compound	value (experimental) [1/GPa]
Ti2InC (P63/mmc, powder, 295 K): Linear pressure coefficient of the relative lattice constant a/a0 (negative: a shrinks under compression), from the fit a/a0 = 1 + beta*P + gamma*P^2 with gamma = +3.2e-6 per GPa^2, quasi-hydrostatic pressure up to 53 GPa	-0.0014
Ti2InC (P63/mmc, powder, 295 K): Linear coefficient β of the relative cell volume under quasi-hydrostatic pressure, in the fit V/V0 = 1 + βP + γP² from 0 to 53 GPa at room temperature (γ = +2.8e-5 per GPa²); negative means the cell shrinks on compression	-0.0053